Reported measurements

| formula | magnetic order, experimental |
|---|---|
| YbPd2Si2 (I4/mmm, by heat capacity and magnetic measurements, on a single crystal) | none |